Cu₃SbSe₄ is known to have a band gap of 0.31 eV. Li₃Sb (hexagonal) has a band gap of 1.0 eV. Cs3Bi1.2Sb0.8Br9 is known to have a band gap of around 2.47 eV. Cs₂AgSbBr₆ has a wider band gap (1.64 eV) than BaMn₂Sb₂ (0.41 eV). It takes about 1.32 eV to lift an electron across the band gap of Pb₅Sb₄S₁₁.